What is the band gap of TiGa3? It has none, as it is a metal. Consider Zn0.12Mn0.88Ga2Se4, which has a band gap of 2.65 eV. The valence and conduction bands of Li2Ga2GeS6 are separated by 3.51 eV. The valence and conduction bands of In0.8Ga1.2HgSe4 are separated by 1.89 eV.